Laboratory data

[measured] KLiSO4 (P63): elastic constant C13 = 22 GPa
[measured] Mg2SiO4 (Imma): elastic constant C13 = 110 GPa
[measured] Ca(HO)2 (P-3m1): elastic constant C13 = 8.9 GPa
[measured] Ti (P6/mmm, 300 K): elastic constant C13 = 61 GPa